LaY is a metallic conductor, and has no band gap. For LaBe13, the band gap is zero. It takes 3.18 eV to lift an electron across the band gap of LaBS3. The conduction band of Pb0.67La0.22TiO3 lies 3.26 eV above its valence band. LaBiSSeO is known to have a band gap of around 0.5 eV. The valence and conduction bands of LaCl3 are separated by 7.0 eV. La2Sb is a metallic conductor, and has no band gap. LaO has a band gap of 0 eV. It is a metal. LaSO is a semiconductor. Its band gap is around 2.56 eV. The band gap of LaFePO is 0 eV, as it is metallic.